Cd₂GeO₄ ($E_g$ = 3.15 eV) is a wide-gap material. The accepted value for the band gap of Cs₂SnGeBr₆ is 1.9 eV. GeO₂ (rutile) is a wide-gap material. Its band gap is 4.68 eV. The band gap of UCo₂Ge₂ is 0 eV, as it is metallic.